Table 6. Gap of some solids
Material	E_g (eV)
Na0.2K0.8AsSe2	2.07
NaInS1.5Se0.5	2.89